It takes 1.15 eV to lift an electron across the band gap of Ba0.35Sr0.65Si2. The accepted value for the band gap of Os2Si3 is about 2.3 eV. The band gap of SrAuSi3 is 0 eV, as it is metallic. Cd4SiSe6 ($E_g$ = 1.95 eV) is a semiconductor.